CeNiSi₂ is metallic, so its band gap is 0 eV. Ni₅Zr has no band gap: it is a metal.